Bandgap
- CuInSnSe4: 0.71 eV
- Sr2ZnCu2(SeO)2: 2.16 eV
- Cu3AsS3: 1.0 eV
- BaCu2Ge0.3Sn0.7Se4: 1.57 eV
- Cu2PbSiS4: 1.69 eV
- Cu6Ge6O18: 3.47 eV